The band gap is 2.82 eV for Ca4Bi6O13 and 2.54 eV for Cs3Bi2Br9.